formula	band gap (measured) [eV]
KMgBi (P4/nmm, scanning tunnelling spectroscopy, 5.2 K)	0.02